For disilver tungstate, Eg = 3.21 eV.

K3WO3F3 is a wide-gap material whose band gap is about 4.3 eV.